Another example is Ba2Hf0.96Zr1.04S6, with a bandgap of 1.92 eV. The valence and conduction bands of BaZrO3 are separated by 5.3 eV. Ba3Si6O12N2 is characterized by a bandgap of 5.25 eV. Take the bandgap of NaBa4Ge3S10Cl to be about 3.49 eV.